Band-gap energy
- Cs2SnCl2.35Br3.65: 3.4 eV
- AgIn0.95Sn0.05O2: 2.05 eV